It takes 4.68 eV to lift an electron across the band gap of C3H7NO2S.

The band gap is 5.5 eV in NaSc(SeO3)2, against 1.8 eV in Ag2CrO4.

With a band gap of around 4.9 eV, RbSc(SeO3)2 is a wide-gap material.